Table 8. Bandgap of some solids
Material	$E_g$ (eV)
LaCuOTe	2.31
GdV2BiO8	2.6
Rb3Ti3P5O20	3.54
NiOOH	1.75